Experimental results

Experiment gives K (Im-3m, film, 26.3 nm, 293 K) a work function of 2.26 eV.
Experiments find that MoS2 (P63/mmc, few layer, 2 layers, bilayer on graphite) has a work function of 4.578 eV.